CsCdYSe3
Band gap: 2.54 eV

CsYbZnS3
Band gap: 2.61 eV

Cs2NaLu0.995Ce0.005Br6
Band gap: 6.46 eV

Cs2TiBr2I4
Band gap: 1.04 eV